FeCo is metallic, so its band gap is 0 eV. PtCo is a metal, with no band gap. LuCo2 has a band gap of 0 eV. It is a metal. The band gap of CeCo9Si4 is 0 eV, as it is metallic. CoBi has a band gap of 0 eV. It is a metal. CoTe2 is a metal ($E_g$ = 0 eV). Consider Mg2CoH5, which has a band gap of about 2.0 eV. CoB is a metal, with no band gap. What is the band gap of YCo2? It has none, as it is a metal. CoLa3 is a metallic conductor, and has no band gap.